The valence and conduction bands of CsI3 are separated by around 1.79 eV. What is the band gap of SbI3? It is approximately 2.3 eV. ZnI2 has a band gap of about 4.75 eV. Take the band gap of BiI to be 0.14 eV.